Values from experiment

As measured, C11H7 (P-1, 293 K) is found to have a unit cell of 9.52 Å³ per atom.
As measured, K2CaNiN6O12 (Fm-3) is found to have a unit cell of a = 10.34 Å, 12.56 Å³ per atom.
C4H5O2N3 (Pnma, 293 K) was studied experimentally, and its unit cell equals a = 10.506 Å, b = 6.356 Å, c = 8.594 Å, 10.25 Å³ per atom.
KAlH6O2F6 (Pa-3) was studied experimentally, and its unit cell equals a = 8.646 Å, 10.10 Å³ per atom.
As measured, KAg2SbS4 (I-42m) is found to have a unit cell of a = 6.886 Å, c = 8.438 Å, 25.01 Å³ per atom.
Re0.2Os0.8 (P63/mmc) was studied experimentally, and its unit cell equals a = 2.74 Å, c = 4.33 Å.
Ba0.7Eu0.3TiO3 (Pm-3m, 91% dense, 295 K) was studied experimentally, and its unit cell equals a = 3.978 Å.
As measured, LaB2C2 (P4/mbm) is found to have a unit cell of a = 5.402 Å, c = 3.959 Å, 11.55 Å³ per atom.